Pb2Pd has no band gap: it is a metal. What is the band gap of yttrium palladium borocarbide? It has none, as it is a metal. PdMn is a metallic conductor, and has no band gap. La3Pd5Si is metallic, so its band gap is 0 eV. The band gap of BaPd2As2 is 0 eV, as it is metallic. For UPdSb, the band gap is zero.